Values from experiment

Y (P63/mmc, powder, 300 K): Pressure at which hcp Y starts to transform to the Sm-type (hR9) structure on compression at 300 K without a pressure medium, in the second of two samples (14 GPa in the other) | measured | value 16 GPa
SiNi (P213, powder, 1100 K): Pressure of the triple point, at 1100 K, where the P213, Pmmn and MnP-type Pnma phases of NiSi have equal free energy (Pnma is stable at lower pressure; at higher pressure P213 is stable when hotter and Pmmn when colder) | measured | value 12.8 GPa
PbF2 (Fm-3m, powder, 295 K): Isothermal bulk modulus of PbF2 in the orthorhombic Pnma (cotunnite) structure, 72(3) GPa from a 0-10 GPa fit with K0' fixed at 4, against 62(1) GPa quoted for the fluorite structure (the value is the Pnma modulus, not the difference) | measured | value 72 GPa
Sn(PbO2)2 (P42/mbc, powder): Bulk modulus of the ambient-pressure phase of Pb2SnO4 from its volume between 0 and 10.4 GPa (second-order Birch-Murnaghan fit, V0 fixed); the pseudo-tetragonal cell distorts strongly to orthorhombic Pbam over this range | measured | value 36 GPa
K2Ca(CO3)2 (R-3m, 298 K): Polyhedral bulk modulus, -V dP/dV, of the CaO6 octahedron under hydrostatic pressure (not biaxial strain) from 0 to about 6 GPa in the R-3m phase at 298 K, by a second-order Birch-Murnaghan fit to the octahedron's volume. A positive value means that the octahedron shrinks as pressure rises | measured | value 65 GPa
AlF3 (R-3c, powder, 295 K): Zero-pressure bulk modulus K0 from the fall in volume under pressure up to about 12 GPa (unweighted third-order Birch-Murnaghan fit with K' = 5.8; uncertainty 8 GPa) | measured | value 39 GPa
Li (Im-3m, 298 K): Approximate pressure at which bcc Li transforms to fcc on compression at 298 K | measured | value 7.5 GPa
Fe (Im-3m, 300 K): Elastic constant C44 of iron after the change from bcc to hcp (epsilon), under 15 GPa of pressure at 300 K; the value for the hcp phase itself, not a difference | measured | value 142 GPa